How wide is the band gap in ZnSnP14? It's around 1.6 eV.

With a band gap of 2.1 eV, GaAs0.4P0.6 is a semiconductor.